Bandgap
- Al23O27N5: 6.2 eV
- Zn2NBr: 3.28 eV
- manganese germanium nitride (MnGeN2): 2.5 eV
- C5H6IN3O2: 2.53 eV